For Cd0.45Mg0.55Se, E_g = 2.82 eV.

CdI₂ is characterized by a bandgap of about 3.5 eV.

Take the bandgap of LiCdP to be approximately 1.3 eV.

Na₆CdS₄ is known to have a bandgap of approximately 2.92 eV.

Cd₅Te₄Se is a semiconductor. Its bandgap is about 1.43 eV.

Consider Hg0.8Cd0.2Te, which has a bandgap of 0.17 eV.